| Crystal | Band gap (eV) |
|---|---|
| cysteine | 4.68 |
| Mn₃As₂H₂₆S₈N₁₀ | 2.46 |
| InOOH | 3.7 |
| water | 7.4 |
| SiH0.8O0.1Cl0.1 | 2.53 |
| C₂₂H₁₄ (P-1) | 1.78 |